LiBiO₃ has a 1.63 eV energy gap. Cs3Bi0.8Sb1.2Br9 is a semiconductor with an energy gap of around 2.45 eV. The energy gap of DyBi is 0 eV, as it is metallic. For Cs3Bi2Br4.48Cl4.52, $E_g$ = 2.78 eV. It takes approximately 0.28 eV to lift an electron across the energy gap of AgPbBiTe₃. What is the energy gap of BiPt? It has none, as it is a metal.